CsPbCO3F's band gap is approximately 4.15 eV.

The accepted value for the band gap of CsPbPSe4 is around 2.08 eV.

La2PbSe4 and PbO2 have band gaps of 1.26 and 1.7 eV, respectively.

Another example is Cu2PbGeS4, with a band gap of about 1.55 eV.

CsPb2Br5 possesses a band gap of about 3.4 eV.